| Crystal | Bandgap (eV) |
|---|---|
| Hf0.3Ti0.7Se2 | 0.1 |
| Tl2HgGeSe4 | 1.28 |